Experimental results

| formula | unit cell, measured |
|---|---|
| MoSe2 (R3m, 3-layer polytype, powder) | a = 3.292 Å, c = 19.392 Å |
| Fe1.05Mn0.01Ge0.96H6O6 (P42/n) | a = 7.594 Å, c = 7.488 Å |
| Mg3B7ClO13 (Pca21) | a = 8.54 Å, b = 8.54 Å, c = 12.07 Å, 9.17 Å³ per atom |
| GdAlO3 (Pnma, 295 K) | a = 5.305 Å, b = 7.449 Å, c = 5.254 Å, 10.38 Å³ per atom |
| CuTe2Cl (P21/c) | 27.39 Å³ per atom |
| Ni2MnGa (Fm-3m, powder, cubic L2_1 Heusler austenite) | a = 5.825 Å |
| LuNiSn (Pnma, polycrystal) | c = 7.601 Å |
| Sc0.825Nb0.175Fe2 (P63/mmc, 300 K) | a = 4.952 Å, c = 8.094 Å |
| YZn5 (P6/mmm) | a = 5.185 Å, c = 4.382 Å, 17.00 Å³ per atom |
| Li2Lu3Ge3 (Cmcm) | a = 3.959 Å, b = 10.475 Å, c = 14.052 Å, 18.21 Å³ per atom |
| ZnSnF6 (R-3) | a = 5.216 Å, c = 13.801 Å, 13.55 Å³ per atom |
| Ir0.35Co0.65O2 (P42/mnm, film) | a = 4.4 Å, c = 3 Å |